ZnTiO₃ has a bandgap of 3.1 eV.

The bandgap of IrTi is 0 eV, as it is metallic.

Ti0.9688V0.0312O2 is a wide-gap material whose bandgap is 3.22 eV.

It takes 3.16 eV to lift an electron across the bandgap of Ti0.997V0.003O2.

For Ti0.9375V0.0625O2, E_g = 2.91 eV.

TiH₂ is a metal, with no bandgap.

Na₂La₂Ti₃O₁₀ possesses a bandgap of approximately 3.5 eV.

Ti₂InN is a metal, with no bandgap.

Ti0.9532V0.0468O2 is characterized by a bandgap of 3.12 eV.

The bandgap of Ti0.625Mo0.375 is 0 eV, as it is metallic.